Table 2. Band gap of some solids
Material	$E_g$ (eV)
neodymium monoselenide	0
Tl2GeSe3	1.7
Gd2SnSe5	1.7
K2Zn3Se4	3.0
AISe (AgInSe2)	1.23
PdSSe	0.65
silicon diselenide (SiSe2)	2.4
HoMo6Se8	0
PtBiSe	0
TlInGe2Se6	2.38